The accepted value for the band gap of Ba₈Al₂IrO₁₄ is 0.7 eV.

UIr₂Zn₂₀ has a band gap of 0 eV. It is a metal.

Ge₅Ir₃La₂ is a metal (E_g = 0 eV).

Ir₃Th is a metal (E_g = 0 eV).

Take the band gap of TiIrSb to be around 2.4 eV.

CeIr₂ is a metal, with no band gap.